The band gap in LiLaSiS4 amounts to approximately 3.71 eV.

Consider Zn0.05Cd0.95S, which has a band gap of 2.48 eV.

For K2Hg6S7, E_g = 1.51 eV.

PbTe0.55Se0.35S0.1 has a 0.32 eV band gap.